Laboratory data

According to lab measurements, Rb6Si3O9 (P21/c) has a unit cell of a = 6.56 Å, b = 13.3 Å, c = 16.48 Å.

In the laboratory, Er2CuGe4O12 (P-1) shows a unit cell of 13.1 Å³ per atom.

In the laboratory, Li3InO3 (P-3c1) shows a unit cell of a = 9.61 Å, c = 10.42 Å, 9.9 Å³ per atom.

In the laboratory, FeH9C5N2Cl4 (P212121, 100 K) shows a unit cell of a = 9.04 Å, b = 9.12 Å, c = 13.81 Å, 13.6 Å³ per atom.

In the laboratory, YCl3 (C2/m) shows a unit cell of 31.0 Å³ per atom.

In the laboratory, H6C6N3Cl (P21/c, 298 K) shows a unit cell of 11.2 Å³ per atom.

According to lab measurements, CuBi2O4 (P4/ncc) has a unit cell of a = 8.49 Å, c = 5.79 Å, 14.9 Å³ per atom.

According to lab measurements, Ce0.92Lu0.08O1.96 (Fm-3m) has a unit cell of a = 5.4 Å.

In the laboratory, CeMoBrO4 (Pc, 296 K) shows a unit cell of 16.3 Å³ per atom.

According to lab measurements, InPH2O5 (P-1) has a unit cell of 10.3 Å³ per atom.

In the laboratory, SnBi0.4Sb1.6Te4 (R-3m) shows a unit cell of a = 4.31 Å, c = 41.56 Å.

According to lab measurements, LaFeO3 (Pnma, powder) has a unit cell of a = 5.56 Å, b = 7.85 Å, c = 5.55 Å.

According to lab measurements, Bi1.6Sb0.4S3 (Pnma) has a unit cell of a = 11.32 Å.

According to lab measurements, CsSnI3 (Pnma, film) has a unit cell of a = 8.71 Å, b = 12.38 Å, c = 8.65 Å.

According to lab measurements, K2ThTe3O12 (Pnma, 293 K) has a unit cell of a = 11.45 Å, b = 7.34 Å, c = 12.49 Å, 14.6 Å³ per atom.

In the laboratory, LiNi6Ge6 (P6/mmm) shows a unit cell of a = 8.73 Å, c = 7.8 Å, 13.2 Å³ per atom.

In the laboratory, Na5AlO4 (Pbca) shows a unit cell of a = 5.89 Å, b = 17.87 Å, c = 10.1 Å, 13.3 Å³ per atom.

According to lab measurements, Ca0.98Mg0.02TiO3 (Pnma, 295 K) has a unit cell of a = 5.44 Å, b = 7.65 Å, c = 5.39 Å.

According to lab measurements, KDyP4O12 (P21/c, 298 K) has a unit cell of 13.4 Å³ per atom.

According to lab measurements, FeCu2SnS4 (P-42m) has a unit cell of a = 5.41 Å, c = 5.41 Å, 19.8 Å³ per atom.

According to lab measurements, C13H13Cl2N5O4Pt (P21/c, 301 K) has a unit cell of a = 10.67 Å, b = 10.41 Å, c = 15.69 Å.

According to lab measurements, RbCaCO3F (P-62m) has a unit cell of a = 9.2 Å, c = 4.45 Å.

According to lab measurements, BaPd2Bi2 (P21/m) has a unit cell of c = 10.78 Å.

According to lab measurements, Yb2Ge2O7 (Fd-3m) has a unit cell of a = 9.83 Å, 10.8 Å³ per atom.